compound	formation enthalpy (measured) [kJ/mol]
ThPd3 (P63/mmc, give or take 0.033, by high-temperature direct synthesis calorimetry)	-344
LiCl (Fm-3m, 298 K)	-408
TiSi (Pnma)	-143
Zn2SiO4 (R-3, 298 K)	-1640
SrSiO3 (C2/c, 298 K)	-1630
AgTl3Te2 (P21/c, 298 K)	-149
MgCr2O4 (Fd-3m, 298 K)	-1780
RbBrO3 (R3m, at 298 K, from a table of recommended values)	-367
GdCl3 (P63/m, 298 K)	-1000
Be2C (Fm-3m, 298 K)	-117
ZrTiO4 (Pbcn, 298.15 K)	-2020
MnWO4 (P2/c, powder, 298.15 K)	-1300